Measured properties

- C (Fd-3m): Lattice constant c of carbon in the hexagonal diamond structure (lonsdaleite, P63/mmc) instead of cubic diamond, at ambient conditions. This is the hexagonal cell's own value, not a difference: value (lab-measured) 4.16 A
- LaNbO4 (C2/c): Shorter of the two cell edges normal to the unique axis, in the body-centred I2/a cell, at 1.55 GPa hydrostatic pressure, down from 5.2030 A at room pressure: value (lab-measured) 5.1756 A
- LaOF (R-3m): Lattice constant a of LaOF in its tetragonal P4/nmm form (Zachariasen); the rhombohedral R-3m form has a = 4.0524 A and c = 20.2120 A on hexagonal axes: value (lab-measured) 4.091 A
- TaTe2 (C2/m, 6-layer polytype, film, 1 layer): In-plane lattice constant of monolayer TaTe2 grown in the octahedral 1T phase instead of the bulk's monoclinic C2/m structure (absolute value of the hexagonal 1x1 cell, ±0.02 Å, room temperature; the layer carries a charge-density-wave modulation): value (lab-measured) 3.7 A
- LaRhO3 (Pnma, film, 12 nm): Out-of-plane pseudocubic lattice parameter of undoped LaRhO3 clamped in plane to SrTiO3 (3.905 A), the x = 0 reference of a La1-xSrxRhO3 film series: value (lab-measured) 3.98 A
- GaAs (F-43m, film): Average Ga-Bi nearest-neighbour bond length in dilute GaAs1-xBix where the Bi atoms on As sites tend to form pairs: value (lab-measured) 2.621 A
- Te2Pd (P-3m1, powder): Lattice constant a under a hydrostatic pressure of 7.95 GPa at room temperature, down from 4.0441 A at zero pressure: value (lab-measured) 3.9468 A
- CaO (Fm-3m, powder, 295 K): Cd-O nearest-neighbour bond length around Cd in rocksalt CaO with 30% of the Ca replaced by Cd, at room temperature (shorter than half the lattice constant): value (lab-measured) 2.374 A
- BaRuO3 (P63/mmc, 6-layer polytype, powder): Local Ru-Fe distance across the shared octahedral face in 6H BaRuO3 with 35% of the Ru replaced by Fe, at liquid-nitrogen temperature (Ru-Ru pairs in the same fit: 2.61 A): value (lab-measured) 2.62 A
- NbPO5 (Pnma): Lattice constant c of the tetragonal P4/n polymorph of NbPO5 (the value in that phase itself, not a difference from the Pnma phase): value (lab-measured) 4.1037 A
- Ru (Fm-3m, nanostructure, 190 K): Ru-Ru nearest-neighbour bond length at 190 K in fcc Ru nanoparticles (about 1.5 nm) holding 16.7 at.% Pt, mostly at surface sites; uncertainty 0.01 A: value (lab-measured) 2.67 A
- Co2Si (Pnma, polycrystal): Metal-metal bond length in the chains running along a, with half of the Co replaced by Ni (CoNiSi, chain site assigned to Co); it is 2.49 A in undoped Co2Si: value (lab-measured) 2.54 A